| Material | Gap (eV) |
|---|---|
| PbSnS3 | 1.05 |
| Dy4GaSbS9 | 2.58 |
| Ce3I(SiS4)2 | 2.92 |
| palladium(II) sulfide | 1.6 |
| SnS0.1Se0.9 | 0.86 |
| NdMo6S8 | 0 |